formula, source, bulk modulus [GPa]
"Sr3(PO4)2 (R-3m, powder)", lab-measured, 89.5
"NbC0.964 (Fm-3m, 296 K)", lab-measured, 300.8
NaTi(SiO3)2 (C2/c), lab-measured, 115.9
"Ti (P6/mmm, polycrystal)", lab-measured, 111
V (Im-3m), lab-measured, 162
Bi2Te1.75Se1.19 (R-3m), lab-measured, 34.5
"Fe3S (I-4, powder, tetragonal, 300 K)", lab-measured, 126
"C (Fd-3m, diamond)", lab-measured, 443
"Mn3O4 (I41/amd, nanostructure, hausmannite (tetragonally distorted spinel))", lab-measured, 154
"B6As (R-3m, powder, 300 K)", lab-measured, 150
"Ti1.015Mo3.93C0.055 (Im-3m, 295 K)", lab-measured, 230
"B12Se (R-3m, powder, rhombohedral, alpha-B12 related, 300 K)", lab-measured, 154.6
FeH2SO5 (C2/c), lab-measured, 45.2
"TiOCl (P21/m, low-pressure spin-Peierls phase, 6 K)", lab-measured, 34
"LaN (Fm-3m, powder)", lab-measured, 135.5
"HgPSe3 (C2/c, powder)", lab-measured, 29.7
Sb2S3 (Pnma), lab-measured, 26.9
"Ga2SeTe2 (F-43m, powder, defect zincblende, aperiodic 2D vacancy structures, 300 K)", lab-measured, 38
"SrF2 (Pnma, powder)", lab-measured, 74
"Cu2O (Pn-3m, cubic cuprite-type)", lab-measured, 114.4
Ca1.01Sn1.01Fe0.01Si0.98O5 (C2/c), lab-measured, 121
Fe3Al (Fm-3m), lab-measured, 144
"V4GaS8 (F-43m, 295 K)", lab-measured, 116.3
V15Pt (Im-3m), lab-measured, 176